The gap is 1.0 eV for NbI5, 1.65 eV for CsSnIBr2, 1.75 eV for BiOBr0.125I0.875, 4.0 eV for RbIO3, 6.1 eV for RbI and 3.3 eV for LaI3.